CsF (Fm-3m): Peak wavelength of the shortest-wavelength component (about 1.95 eV) of the triplet absorption band assigned to the F centre (a fluorine vacancy holding one electron) in X-irradiated CsF by measurement -> value 636 nm
TiAl2O5 (Cmcm, powder): Wavelength of the spin-allowed d-d absorption band 3A2(F) to 3T1(P) of octahedral Ni2+ in Al2TiO5 (Al2-2xNixTi1+xO5, x = 0.1 to 0.4; Ni2+ plus Ti4+ replace two Al). It is a transition within the dopant ion, just below the host's absorption edge in energy by measurement -> value 425 nm